Laboratory data

## Lu2CoGa8 (P4/mmm, by magnetisation, on a single crystal)
Experimental results
magnetic order: none

## Ba2O7U2 (Imma, with canted moments, by magnetic susceptibility, at low temperature)
Experimental results
magnetic order: antiferromagnetic

## BaMn2O3 (Immm, at 3 K, by neutron diffraction, on a powder)
Experimental results
magnetic order: antiferromagnetic

## K2ReI6 (Pc, by magnetic susceptibility)
Experimental results
magnetic order: antiferromagnetic

## PrSi (Pnma, at 2 K, by magnetisation, on a single crystal)
Experimental results
magnetic order: ferromagnetic

## CuCl2 (C2/m, powder, monoclinic layered, 2 K)
Experimental results
magnetic order: antiferromagnetic

## YNi3 (R-3m, at low temperature)
Experimental results
magnetic order: ferromagnetic

## Al20UV2 (Fd-3m, by magnetic susceptibility, on a single crystal)
Experimental results
magnetic order: none

## TbMn2 (Fd-3m, in a slight rhombohedral distortion of the cubic structure, at 2 K, by neutron diffraction, on a single crystal)
Experimental results
magnetic order: antiferromagnetic

## YbFe2O4 (R-3m, of the Fe moments, by magnetisation measurements, on a single crystal, for Fe)
Experimental results
magnetic order: ferrimagnetic

## EuCo1.16Ni0.84As2 (I4/mmm, ThCr2Si2-type collapsed tetragonal, 5 K)
Experimental results
magnetic order: antiferromagnetic

## CeCoSi (P4/nmm, powder, tetragonal CeFeSi-type)
Experimental results
magnetic order: antiferromagnetic